Band-gap energy
- SiSe2: 2.4 eV
- TiSe2: 0.08 eV
- K3Rb3Zn4Sn3Se13: 2.6 eV
- Al2Se3: 3.1 eV
- Ga2Se0.6Te2.4: 1.2 eV
- Pd2Se: 0 eV
- LaS0.108Se0.892F: 2.23 eV
- ZnSc2S2.8Se1.2: 1.83 eV
- As2Se3: 2.1 eV
- LaSeF (P4/nmm): 2.2 eV